B₄Rh₄Sm is a metal, with no bandgap.

What is the bandgap of HfRh₃? It has none, as it is a metal.

What is the bandgap of LaRhSi₂? It has none, as it is a metal.

LuRh₂ has no bandgap: it is a metal.

Elemental rhodium (Rh) has a bandgap of 0 eV. It is a metal.

Ytterbium dirhodium disilicide has no bandgap: it is a metal.